Measured properties

compound	band gap (lab-measured) [eV]
ZrNiSn (F-43m, activation of high-temperature resistivity)	0.46
LiZnP (F-43m, optical measurement at room temperature)	2.04
Zn0.98Mo0.02O (P63mc, film, Tauc plot from transmission and reflection, 295 K)	3.29
PbS (Fm-3m, powder, diffuse reflectance)	0.46
La4Ti3O12 (R-3, powder, diffuse reflectance onset)	3.95
Al1.997Ga1.123In2.88P6 (F-43m, indirect edge from photocurrent-derived absorption)	2.24
LuFe0.85Co0.15O3 (Pnma, doped, orthorhombic perovskite, UV-vis absorbance)	1.75
AlAs (F-43m)	2.16
Na3Bi (P63/mmc, 6-layer polytype, film, 4 layers, scanning tunnelling spectroscopy, 4.5 K)	0.07
Pb0.933Sr0.067Te (Fm-3m, rock salt, FTIR transmission, 300 K)	0.4
NbO2 (I41/a, film, distorted rutile, body-centred tetragonal, resistance versus temperature)	0.88
Ga2O3 (R-3c, film, corundum (alpha))	5.3
Ag2GeS3 (Cmc21, optical absorption edge)	1.98
Cs2Sn2Br3I3 (Pm-3m, diffuse reflectance)	1.56
LiIO3 (P63, room-temperature experimental gap)	4.0
Ti0.975Sn0.025O2 (I41/amd, nanostructure, UV-vis absorption)	3.29
ZnIn2Se4 (I-4)	1.82
Y0.94Dy0.05K0.01VO4 (I41/amd, optical absorption / diffuse reflectance)	3.61